Values from experiment

compound	unit cell (experimental)
LuMnO3 (P63cm)	a = 6.04 Å, c = 11.395 Å
Cs2SbBr6 (I41/amd)	a = 10.842 Å, c = 21.91 Å
Sc2Ni12P7 (P-6, 295 K)	a = 9.074 Å, c = 3.592 Å, 12.20 Å³ per atom
BHO2 (Pnma)	a = 9.688 Å, b = 6.261 Å, c = 8.046 Å, 10.17 Å³ per atom
C19H17NO3 (P-1, 296 K)	a = 8.945 Å, b = 9.243 Å, c = 10.479 Å
Pr3AlN0.985O0.06 (Pm-3m)	a = 4.971 Å
C3H5O2N5 (P-1, 172 K)	9.69 Å³ per atom
Sr2CoO3F (I4/mmm, powder, K2NiF4-type layered perovskite)	a = 3.831 Å, c = 13.217 Å